Manganese disulfide (MnS2) is a semiconductor whose band gap is about 2.0 eV.

$E_g$(Cs2Sn2S6) = 2.44 eV.

For GaNb4S8, the band gap is approximately 0.13 eV.

What is the band gap of zinc disulfide? It is 2.7 eV.

How wide is the band gap in Cd4SiS6? It's 2.75 eV.

With a band gap of 2.5 eV, tetraarsenic tetrasulfide is a semiconductor.

Zn3GaInS6 has a 3.26 eV band gap.

PbGa4S7 is a wide-gap material with a band gap of around 3.08 eV.

For Na6CdS4, $E_g$ = 2.92 eV.

Thorium monosulphide is metallic, so its band gap is 0 eV.